Li0.062Ni0.938O has an energy gap of about 3.89 eV. NiC2(SN)2's energy gap is around 2.5 eV. The energy gap of Ni3Th7 is 0 eV, as it is metallic. CeNi is a metal, with no energy gap.